| Material | Gap (eV) |
|---|---|
| K₂Cu₂GeS₄ | 2.3 |
| K₁₀Zn₄Ge₄S₁₇ | 3.34 |
| K₂HgSnSe₄ | 2.01 |
| K0.5Bi0.5TiO3 | 3.01 |
| K₂PdC₂ | 2.55 |
| K₇NbAs₄ | 1.8 |
| KTa0.5Nb0.5O3 | 3.6 |
| potassium iron disulfide (KFeS₂) | 0.35 |
| KSnAsS₅ | 2.11 |
| KTbSe₄ | 1.65 |